For LaYbS3, the bandgap is approximately 1.6 eV. What is the bandgap of ytterbium dirhodium disilicide? It has none, as it is a metal. How wide is the bandgap in ytterbium(III) oxide? It's 4.9 eV. Yb3In3Ge2Au is a metallic conductor, and has no bandgap.